| Crystal | Eg (eV) |
|---|---|
| nickel gallium sulfide (NiGa2S4) | 1.5 |
| ZnGaTe2 | 1.2 |
| TiGa3 | 0 |
| Lu2CoGa8 | 0 |